| Crystal | Gap (eV) |
|---|---|
| AgIn(WO4)2 | 3.12 |
| Sr2CdTeO6 | 3.8 |
| Ba2B5O9Cl | 6.56 |
| SrAl2O4 | 6.5 |
| V4O7 | 0.15 |
| SrGeO3 (Pm-3m) | 2.7 |